What is the band gap of bismuth telluride? It is about 0.15 eV.

CsZnHoTe₃'s band gap is about 2.12 eV.

The band gap in SnSe0.9Te0.1 amounts to about 0.76 eV.

CsInTe₂ is known to have a band gap of 2.16 eV.

Ba₂CdTeO₆ has a 3.3 eV band gap.

It takes around 4.1 eV to lift an electron across the band gap of calcium telluride.